Reported measurements

## CoF2 (P42/mnm)
Measured results
unit cell: a = 4.695 Å, c = 3.18 Å, 11.68 Å³ per atom

## Zr0.992Hf0.008SiO4 (I41/amd)
Measured results
unit cell: a = 6.604 Å, c = 5.979 Å

## ZrZn22 (Fd-3m)
Measured results
unit cell: a = 14.103 Å, 15.24 Å³ per atom

## Zn0.58Ni0.44Pt0.98 (P4/mmm, nanostructure)
Measured results
unit cell: c = 3.521 Å

## CaAl4O7 (C2/c, powder, 295 K)
Measured results
unit cell: a = 12.886 Å, b = 8.883 Å, c = 5.442 Å

## CaCO3 (R-3c)
Measured results
unit cell: a = 4.98 Å, c = 17.019 Å, 12.19 Å³ per atom

## ErInAu (P-62m)
Measured results
unit cell: a = 7.674 Å, c = 3.847 Å, 21.80 Å³ per atom

## EuGaO3 (Pnma, 295 K)
Measured results
unit cell: b = 7.628 Å